E_g(Cs2BiAgBr6) = 2.19 eV. Ag2WO4 is a wide-gap material with a forbidden gap of 3.21 eV.